The conduction band of B2S3 lies around 3.7 eV above its valence band.

YNi4B has a band gap of 0 eV. It is a metal.

The valence and conduction bands of B (β-rhombohedral) are separated by approximately 1.56 eV.

UIr3B2 has no band gap: it is a metal.

Rh7B3 has a band gap of 0 eV. It is a metal.

Consider AlSnBO4, which has a band gap of 3.73 eV.

The band gap in CH6BF4N3 amounts to 6.42 eV.

KSr4B3O9 is known to have a band gap of around 3.91 eV.

Consider YMoB4, which has a band gap of about 0.28 eV.

MgB2 is a metallic conductor, and has no band gap.